For CsAl0.33W1.67O6, E_g = 3.5 eV.

Another example is Li3VO4, with a bandgap of approximately 3.87 eV.